formula & method & hyperfine field [T] \\
\hline
HfFe6Ge6 (P6/mmm, at a low temperature, by Mössbauer spectroscopy, for Fe) & experiment & 20 \\
FeP (Pnma, the largest along the helix, at 4.2 K, by zero-field NMR, on a powder, for P) & experiment & 0.86 \\
Sr2YRuO6 (P21/c, by Mössbauer spectroscopy, for Ru) & experiment & 60 \\